Ti2Te2P is a metal ($E_g$ = 0 eV). Take the bandgap of Pu2TeO2 to be approximately 0.65 eV. What is the bandgap of Ba2TeO? It is 2.93 eV. The bandgap of Li2SnTeO6 is around 4.0 eV.